- MoO3 (Pnma, powder): unit cell (measured) a = 13.864 Å, b = 3.698 Å, c = 3.958 Å
- Dy2NiAl4Ge2 (I4/mmm, polycrystal): unit cell (measured) a = 4.129 Å
- Cs5P5Se12 (P-4, 292 K): unit cell (measured) a = 13.968 Å, c = 7.546 Å, 33.46 Å³ per atom
- Sr3Ti1.7Fe0.3O7 (I4/mmm): unit cell (measured) a = 3.897 Å, c = 20.323 Å